The band gap is 1.8 eV in Tl₃SbS₃, against 0.64 eV in Ga0.938In0.062As0.059Sb0.941.